Nb₃Sn₂ is a metal ($E_g$ = 0 eV).

BaSnS₂ exhibits a band gap of 2.4 eV.

Consider SrSnO₃, which has a band gap of 4.16 eV.

Cu₃Sn is a metal ($E_g$ = 0 eV).